The gap of EuCuAs is 0 eV, as it is metallic. AsPd₅ is a metal, with no gap. The accepted value for the gap of ZnAs₂ is about 0.92 eV. The gap in Ar amounts to 14.2 eV.